Tl2Hg3S4 is a semiconductor with a band gap of about 2.05 eV.

The accepted value for the band gap of Tl2SnTe5 is around 0.25 eV.

The band gap is 2.5 eV in Cs2Tl2Cl6, against 1.79 eV in Tl0.8In0.8Sn0.2Se2.